Going from indium(III) antimonide to indium germanate (In2Ge2O7), the band gap rises from 0.17 eV to 4.43 eV. Bi2InNbO7 possesses a band gap of around 2.7 eV. The band gap of InSbSe3 (1.1 eV) is narrower than that of indium oxide (In2O3) (2.8 eV). In4S5 ($E_g$ = 0.9 eV) is a semiconductor. $E_g$(lithium indate) = 4.0 eV. What is the band gap of InPt3? It has none, as it is a metal. Another example is Zn4In2S7, with a band gap of 2.79 eV. CsInSn2Se6 possesses a band gap of 1.78 eV.